GdCo₉Si₄ is a metallic conductor, and has no bandgap.

B₆Si is a semiconductor with a bandgap of around 0.5 eV.